InPd is a metal ($E_g$ = 0 eV). Al0.9In1.1Se3 has a 2.3 eV bandgap. InCuSnS4 is a semiconductor with a bandgap of approximately 1.52 eV. For Ga0.2In1.8Se3, $E_g$ = 1.98 eV.